formula	value (experimental) [eV]
GaAs (F-43m, film): Minimum band gap of the (GaAs)4/(AlAs)4 (001) superlattice (n = 4); pseudodirect, from the valence-band top to the folded X(z) conduction state	2.04
Lu(FeO2)2 (C2/m, film, 300 K): Direct charge-transfer gap (not the fundamental indirect gap) of a (001) LuFe2O4 film under 0.6% compressive in-plane strain (strain -0.6%, tensile positive). The compression shifts this gap up from the unstrained single crystal's, by an amount not stated	3.4
GeSe (Pnma, 100 K): Photon energy of the peak of the Bi-induced sub-gap impurity band in the photoconductivity of GeSe crystals doped with 0.5 at.% Bi (nominal), at 100 K; the band is absent in undoped crystals, whose exciton peak lies higher, at 1.32 eV. The authors place Bi on Ge sites, not Se sites	1.11
ZnTe (F-43m, film, 295 K): Energy of the O-derived intermediate band above the valence band maximum at room temperature, in ZnTe with a nominal 1.3% of Te replaced by implanted O; positive means above the valence band (band-edge emission of the undoped crystal is at 2.24 eV)	1.8
Cs2TeCl6 (Fm-3m, powder): Indirect optical (Tauc) gap at a pressure of 47.4 GPa, down from 2.57 eV at 0.4 GPa	1.64
GaP (F-43m, 10 K): Fe3+/Fe2+ acceptor level of dilute Fe in GaP, above the valence-band top: onset of the Fe3+ to Fe2+(5E ground state) photoionization absorption at about 10 K	0.82
CdSe (F-43m, nanostructure): Optical (Tauc) gap of quantum-confined, two-monolayer zinc-blende CdSe nanoplatelets after Se vacancies were made in them (Cd:Se raised from 1.50 to 1.55), down from 3.08 eV in the untreated platelets; the treatment also strips some surface ligands	3.06
LiIO3 (P63): Formation energy of one Frenkel pair (a Li vacancy together with a Li interstitial, not an isolated vacancy) in alpha-LiIO3; positive means it costs energy	0.59
BaTiO3 (Pm-3m, powder): Approximate rise of the optical band gap when 80% of the Ti is replaced by Sn: gap of cubic BaTi0.2Sn0.8O3 minus that of undoped BaTiO3 (tetragonal at room temperature); positive means a wider gap	0.35
GaAsBi (F-43m, zincblende alloy, 20 K): linear coefficient of Bi-induced gap reduction, eV per unit Bi mole fraction (not quadratic bowing)	7.3
GaSb (F-43m, (110) face): Surface-state gap on the clean cleaved (110) face of a bulk GaSb crystal, at the M point of the surface Brillouin zone: empty Ga dangling-bond state minus filled Sb dangling-bond state, +/-0.15 eV. It is not the fundamental gap (0.72 eV in the bulk) and not a thin-film value	2.7
BaTiO3 (R3m): Photon energy at the peak of the sub-gap charge-transfer absorption band of dilute Rh5+ in Rh-doped BaTiO3 at low temperature (approximate; an optical transition energy of the dopant, not a thermal level or a change of the host gap)	1.6
SrTiO3 (Pm-3m, film): Apparent Arrhenius activation energy (positive barrier, ±0.03 eV) of tracer diffusion of hydride ions on the oxygen sites of SrTiO3-xHx, with x about 0.45 (estimated from the CaH2 treatment time)	0.47
GaN (P63mc, film): Thermal ionisation energy of the dilute Zn acceptor on the Ga site in wurtzite GaN, measured upward from the valence-band maximum, from quenching of the blue luminescence band above 200 K	0.35
GaP (F-43m): Ionisation energy of the shallow Se donor on a P site in GaP: depth of its ground level below the conduction band minimum (positive means inside the gap), at dilute doping	0.105